Lutetium(III) oxide (Lu₂O₃) has a 5.5 eV band gap. For Lu0.5Tb0.5VO4, the band gap is 3.0 eV. Li₂MnSn₃S₈ possesses a band gap of 1.28 eV. The valence and conduction bands of Li0.5Zn0.5Ge1.5Ga0.5N3 are separated by about 3.27 eV. Li₄CdSn₂S₇'s band gap is around 2.59 eV. The conduction band of Li₂MgSnSe₄ lies 2.62 eV above its valence band.